| Crystal | $E_g$ (eV) |
|---|---|
| UCoGa₅ | 0 |
| U₃Ir | 0 |
| U₃Au₃Sn₄ | 0 |
| uranium diarsenide | 0 |
| USn₃ | 0 |
| uranium trialuminide | 0 |
| UAl₂Si₂ | 0 |
| UNi₂ | 0 |
| uranium dialuminide (UAl₂) | 0 |
| uranium monoantimonide (USb) | 0 |